Ce3I(SiS4)2
Forbidden gap: 2.92 eV

LaRhSi3
Forbidden gap: 0 eV

Fe2SiSe4
Forbidden gap: 0.66 eV

Si6O3H6
Forbidden gap: 2.6 eV

NiPtSi
Forbidden gap: 0 eV

NdPt3Si
Forbidden gap: 0 eV

Ba2Si5N8
Forbidden gap: 4.43 eV

LuSi
Forbidden gap: 0 eV

Ag2BaSiS4
Forbidden gap: 2.2 eV

SiP2
Forbidden gap: 2.0 eV